The band-gap energy is 0.6 eV for AgBiSe₂, 3.3 eV for CdLa₂O₂Se₂, 1.0 eV for NaZrCuSe₃, 1.79 eV for SnS1.62Se0.38, 1.2 eV for Ga2Se0.6Te2.4, 0.08 eV for TiSe₂, 1.69 eV for Ce₄Se₃O₄, 1.77 eV for BaCdGeSe₄, 2.2 eV for CsSmGeSe₄ and 1.44 eV for Ba₃In₂Ag₂Se₂O₅.